The valence and conduction bands of strontium titanium oxide (SrTiO3) are separated by 3.2 eV.

The accepted value for the band gap of PbHg3Ti4O12 is approximately 2.12 eV.

Titanium ditelluride is a metallic conductor, and has no band gap.

SrTiN2 exhibits a band gap of 1.63 eV.